Experimental results

When SmScO3 (Pnma) is measured, the elastic constant C55 is 85.6 GPa. Researchers measured AlHO2 (Pmn21) and found that its elastic constant C55 is 133.4 GPa. When Ga2O3 (C2/m) is measured, the elastic constant C55 is 85.3 GPa. When Mg2SiO4 (Imma) is measured, the elastic constant C55 is 122.5 GPa. Researchers measured Co2SiO4 (Pnma) and found that its elastic constant C55 is 64.8 GPa.